The band gap is 2.37 eV in HgI, against 2.03 eV in Hg2TeBr3. Cu2HgSnS4 is a semiconductor with a band gap of 0.9 eV. With a band gap of 1.68 eV, HgSb4S8 is a semiconductor. With a band gap of 0.2 eV, Cd0.277Hg0.723Te is a narrow-gap material. Cu2HgSnSe4 is characterized by a band gap of 0.17 eV. How wide is the band gap in K2Hg3Ge2S8? It's 2.7 eV. HgIBr ($E_g$ = 2.7 eV) is a semiconductor. Hg2Mg is a metal, with no band gap. $E_g$(Hg3Te2UCl6) = 2.6 eV.